Experimental results

- PuAs (Fm-3m): bulk modulus (measured) 69 GPa